Forbidden gap
- Ti0.96Cu0.04O2: 3.06 eV
- Ti0.95Sb0.05O2: 3.1 eV
- V0.3333TiS2: 0 eV
- TiNi₂Al: 0 eV